Laboratory data

SrNbO3 (Pnma, film, 295 K) | measured | resistivity 38 μΩ cm
Mn2Au (I4/mmm, tetragonal I4/mmm, in the basal plane, 300 K) | measured | resistivity 16 μΩ cm
TiAl (P4/mmm, 295 K) | measured | resistivity 31 μΩ cm
Ir0.97Te2 (Pa-3, 300 K) | measured | resistivity 510 μΩ cm
FeGe2 (I4/mcm, along c, 295 K) | measured | resistivity 167 μΩ cm
K1.06NbTe2 (P-6m2, 300 K) | measured | resistivity 527 μΩ cm
FeSn (P6/mmm, film, 25.5 nm, in the basal plane, 300 K) | measured | resistivity 194 μΩ cm
Mg (P63/mmc, polycrystal, 293 K) | measured | resistivity 4.39 μΩ cm
Ho(FeGe)2 (I4/mmm, in the basal plane, 300 K) | measured | resistivity 260 μΩ cm
Be (P63/mmc, in the basal plane, 293 K) | measured | resistivity 3.21 μΩ cm
Ca3Ir4Sn13 (Pm-3n, 300 K) | measured | resistivity 120 μΩ cm
Tm(FeGe)2 (I4/mmm, in the basal plane, 295 K) | measured | resistivity 235 μΩ cm
Nb4N3 (I4/mmm, film, 30 nm, tetragonal gamma, distorted rock-salt, 300 K) | measured | resistivity 37.18 μΩ cm
NaBa (Fd-3m, 293 K) | measured | resistivity 50 μΩ cm
Cd (P63/mmc, along c, 273 K) | measured | resistivity 7.73 μΩ cm
Fe2As (P4/nmm, 295 K) | measured | resistivity 240 μΩ cm